MnSiN2's bandgap is around 3.5 eV.

SiC (α) is known to have a bandgap of 3.0 eV.

Tb2Mo3Si4 is a metal, with no bandgap.

Cu2SrSiS4 has a 3.04 eV bandgap.

What is the bandgap of Mg2Si? It is approximately 0.78 eV.

The conduction band of Ce3I(SiS4)2 lies around 2.92 eV above its valence band.